Consider Cs2Au2I6, which has a gap of 1.31 eV.

Cs2NaYI6 (Eg = 3.65 eV) is a wide-gap material.

Take the gap of HgI2 (tetragonal) to be 2.13 eV.

For Y2I2C2, the gap is zero.

For Ce3I(SiS4)2, Eg = 2.92 eV.

SbI3's gap is about 2.3 eV.